Energy gap
- Dy2Mo2O7: 0.17 eV
- dysprosium oxychloride (DyOCl): 5.72 eV
- Dy4O4Se3: 1.32 eV
- dysprosium orthochromite: 3.28 eV